Measured properties

Researchers measured Co0.7Zn0.3Fe2O4 (Fd-3m) and found that its unit cell is a = 8.409 Å.

Researchers measured La0.14Co4Sb11.68 (Im-3, doped, filled skutterudite, 295 K) and found that its unit cell is a = 9.05 Å.

Researchers measured ThGe (Fm-3m) and found that its unit cell is a = 6.033 Å, 27.45 Å³ per atom.

Researchers measured Pt2C2O7N9H15 (P-1, 150 K) and found that its unit cell is 9.42 Å³ per atom.

When Rb2Te5 (C2/m) is measured, the unit cell is a = 12.144 Å, b = 9.124 Å, c = 5.75 Å.

Researchers measured NaH3C3N3ClO3 (P63/mmc, 298 K) and found that its unit cell is a = 7.681 Å, c = 6.366 Å, 11.62 Å³ per atom.

When CsYZnTe3 (Cmcm, 153 K) is measured, the unit cell is a = 4.386 Å, b = 16.712 Å, c = 11.61 Å, 35.46 Å³ per atom.

Researchers measured Sr3AlAs3 (Cmce, 200 K) and found that its unit cell is a = 19.149 Å, b = 6.565 Å, c = 12.687 Å, 28.48 Å³ per atom.

Researchers measured CsVP2O7 (P21/c) and found that its unit cell is 14.11 Å³ per atom.

When K5Sb4 (C2/m, 293 K) is measured, the unit cell is a = 12.319 Å, b = 5.487 Å, c = 11.258 Å.

When CeCuAl3 (I4mm) is measured, the unit cell is a = 4.251 Å, c = 10.644 Å.

Researchers measured Eu3Pd2 (R-3) and found that its unit cell is a = 9.204 Å, c = 17.384 Å, 28.34 Å³ per atom.